Laboratory data

composition	quadrupole splitting (measured) [mm/s]
Cu2FeSnS4 (I-42m, at 293 K, by Mössbauer spectroscopy, on a synthetic, zinc-free sample, for Fe)	2.9